{"formula": "Nb2As0.8S0.2C (P63/mmc, 293 K)", "source": "lab-measured", "unit cell": "a = 3.316 Å, c = 11.827 Å"}
{"formula": "Cu3NbS3.4Se0.6 (P-43m)", "source": "lab-measured", "unit cell": "a = 5.528 Å"}
{"formula": "Co2N (Pnnm, powder)", "source": "lab-measured", "unit cell": "b = 4.344 Å"}
{"formula": "C6H12O4S (P21, 273 K)", "source": "lab-measured", "unit cell": "8.27 Å³ per atom"}